Table 9. Gap of some solids
Material	E_g (eV)
CsZnLaTe3	2.12
cesium magnesium chloride	8.5
CsPbBr1.8Cl1.2	2.53
PrCu2Si2	0
Cu2ZnSn0.1Ge0.9S4	2.2
Cu3ScS3	1.86
Ba3Sc2Cu2Se2O5	3.09
CuY	0
GaCuO2 (Pna21)	1.47
La5Cu6O4S7	2.0